Sn2SbS2I3 ($E_g$ = 1.5 eV) is a semiconductor.

For KI, the gap is around 6.2 eV.

Nb3Se12I has a gap of 0.2 eV.

$E_g$(CsI) = 6.2 eV.